Zr3Sn
Bandgap: 0 eV

Zr2Ir
Bandgap: 0 eV

Zr3Al3C5
Bandgap: 0 eV

NaZrCuS3
Bandgap: 1.4 eV

Zr4Pd2O
Bandgap: 0 eV

BaZr0.5Sn0.5O3
Bandgap: 4.2 eV